Values from experiment

InCuSe2 (I-42d) was studied experimentally, and its unit cell equals a = 5.788 Å, c = 11.604 Å, 24.29 Å³ per atom.